LaRu2Si2 is a metal (Eg = 0 eV).

YRh3B is metallic, so its band gap is 0 eV.